Tl2CdGeSe4
Energy gap: 1.71 eV

Tl2HgGeSe4
Energy gap: 1.28 eV

Tl2Hg3S4
Energy gap: 2.05 eV

Tl2SnS3
Energy gap: 1.44 eV